- TiO2 (P42/mnm, powder): unit cell (experimental) a = 4.59 Å, c = 2.96 Å
- SiC (P63mc, 4H): unit cell (experimental) a = 3.079 Å, c = 10.081 Å
- Mn1.08Zn2.92 (P4/mmm, 100 K): unit cell (experimental) a = 3.9 Å, c = 3.71 Å
- YSF (P63/mmc): unit cell (experimental) a = 4.062 Å, c = 16.693 Å, 19.88 Å³ per atom
- KCSN (Pbcm): unit cell (experimental) c = 7.606 Å
- Ni1.9Pt0.1MnGa (Immm, 7M-like incommensurate martensite, 10 K): unit cell (experimental) a = 4.245 Å, b = 5.55 Å, c = 4.209 Å
- KV3Se2O12 (P63, 298 K): unit cell (experimental) a = 7.121 Å, c = 11.4 Å, 13.91 Å³ per atom
- K2FeF5 (C2/m, 296 K): unit cell (experimental) 15.10 Å³ per atom
- CeClCN2 (P21/m, powder): unit cell (experimental) a = 5.322 Å, c = 7.53 Å
- EuC6 (P63/mmc, powder): unit cell (experimental) a = 4.314 Å, c = 9.745 Å
- Eu3Ga8 (Immm): unit cell (experimental) a = 4.386 Å, b = 4.392 Å, c = 25.866 Å, 22.65 Å³ per atom
- Ti0.2Zr0.8Co (Pm-3m): unit cell (experimental) a = 3.159 Å
- ZnC12I2N4 (P21, 95 K): unit cell (experimental) 21.53 Å³ per atom
- LiGaSi2O6 (P21/c, 100 K): unit cell (experimental) 10.03 Å³ per atom
- Au2S (Pn-3m): unit cell (experimental) a = 5.021 Å
- Cu3CoC6N6 (P-31m, powder, trigonal Ag3[Co(CN)6] type, 300 K): unit cell (experimental) a = 6.909 Å, c = 6.708 Å
- CeCdIn (P63/mmc): unit cell (experimental) a = 4.943 Å, c = 7.809 Å
- PuPt4 (Cmmm): unit cell (experimental) a = 5.258 Å, b = 8.759 Å, c = 4.563 Å, 21.01 Å³ per atom
- KDyS2 (R-3m): unit cell (experimental) a = 4.032 Å
- C5H6 (R-3, 90 K): unit cell (experimental) a = 15.979 Å, c = 5.582 Å, 9.35 Å³ per atom
- Gd2Zr2O7 (Fm-3m): unit cell (experimental) a = 5.263 Å
- AlF3 (R-3c, powder): unit cell (experimental) a = 4.931 Å, c = 12.446 Å
- Sr2BN2F (Pnma): unit cell (experimental) a = 9.891 Å, b = 3.904 Å, c = 10.193 Å, 16.40 Å³ per atom
- LiDyF4 (I41/a, nanostructure): unit cell (experimental) a = 5.17 Å, c = 10.801 Å